LiBa2InS4 (E_g = 3.05 eV) is a wide-gap material. For Nb3In, the band gap is zero.